GeHfIr is a metallic conductor, and has no bandgap. Uranium digermanide (UGe2) is a metal (Eg = 0 eV). The bandgap in zinc germanium phosphide (ZnGeP2) amounts to approximately 2.2 eV. What is the bandgap of EuPt4Ge12? It has none, as it is a metal. BaCu2Ge0.3Sn0.7Se4 (Eg = 1.57 eV) is a semiconductor. SrZnGeS4 is a wide-gap material with a bandgap of approximately 3.63 eV. The conduction band of CsTaGeS5 lies 1.99 eV above its valence band. Consider Tl2GeSe3, which has a bandgap of approximately 1.7 eV. Cu0.675Ga0.62Ge0.365S2 has a 2.24 eV bandgap. For Ca3Ge13Rh4, the bandgap is zero.